For Lu0.5Pr0.5VO4, $E_g$ = 3.21 eV. Take the band gap of PrFeO3 to be 1.99 eV. Praseodymium ruthenate is a narrow-gap material. Its band gap is 0.25 eV. For polonium (Po), the band gap is zero.